For CsSnBr0.99Cl2.01, Eg = 2.42 eV. Cs₂HfCl₆ is an insulator. Its band gap is around 5.6 eV.